The band gap is 0.9 eV for FeSe2 and 1.4 eV for AgBi(PSe3)2.